Experimental results

composition	Poisson's ratio (measured)
Ag2S0.95Se0.05 (P21/c)	0.42
Ti2AlC0.5N0.5 (P63/mmc, 300 K)	0.182
Pu (P21/m, polycrystal, 295 K)	0.21
Ti0.048Mo0.946C0.006 (Im-3m, 295 K)	0.295
AlN (P63mc, polycrystal)	0.234
Au (Fm-3m, polycrystal, 295 K)	0.44
Al0.8Co6.32W0.88 (Pm-3m, 5 K)	0.289
Eu (Im-3m)	0.152
CsI (Pm-3m)	0.265
CrSi2 (P6222)	0.16
NbC (Fm-3m)	0.22
Mg1.97Li0.03Si0.3Sn0.7 (Fm-3m, doped, cubic antifluorite, 300 K)	0.193
TiC0.14N0.77 (Fm-3m, 290 K)	0.197
PbTe (Fm-3m)	0.256
HfN0.94 (Fm-3m, 95.9% dense)	0.248
KI (Fm-3m, 298.15 K)	0.265
GeTe (R3m)	0.27
Ti (P63/mmc)	0.319
GaP (F-43m)	0.244
ZrC (Fm-3m)	0.2
Rb (Im-3m)	0.352
AuSn4 (Aea2, AuSn4 intermetallic)	0.31
YCu (Pm-3m)	0.3
H2 (P63/mmc, polycrystal, 4 K)	0.29
KF (Fm-3m, 298 K)	0.274